CaTi4(CuO4)3 (Im-3, polycrystal, 298.15 K) by measurement -> standard entropy 368.4 J/(mol K)
Au (Fm-3m, 298.15 K) by measurement -> standard entropy 47.69 J/(mol K)
Si (Fd-3m, 298.15 K) by measurement -> standard entropy 18.8 J/(mol K)
V3Te4 (C2/m, 298.15 K) by measurement -> standard entropy 270 J/(mol K)
TlCuSe2 (I-42d, give or take 1.3, at 298 K, by electromotive force measurements) by measurement -> standard entropy 180 J/(mol K)
Li17Si4 (F-43m, 298 K) by measurement -> standard entropy 467.7 J/(mol K)
Tm (P63/mmc, 298.15 K) by measurement -> standard entropy 74 J/(mol K)
Al2Si2O5(OH)4 (P1, 298.15 K) by measurement -> standard entropy 200.4 J/(mol K)
BeAl2O4 (Pnma, at 298 K, from the measured heat capacity) by measurement -> standard entropy 66.3 J/(mol K)
KP(HO2)2 (I-42d, 298.15 K) by measurement -> standard entropy 134.9 J/(mol K)
Fe3PO7 (R3m, 298.15 K) by measurement -> standard entropy 219.8 J/(mol K)
CdTe (F-43m, 298 K) by measurement -> standard entropy 96.36 J/(mol K)